Table 2. Band gap of some solids
Material	$E_g$ (eV)
La2PbSe4	1.26
Pb2Se2O7	3.49
Ca2Pb	0.46
Pb7Bi4Se13	0.29
Pb5Ge3O11	3.2
KPb2C2O6F	3.9
Pb0.8Sn0.2S	1.22
Pb2Pd(SeO3)2Cl2	1.96
PbIn6Te10	1.08
Pb2WO5 (C2/m)	3.9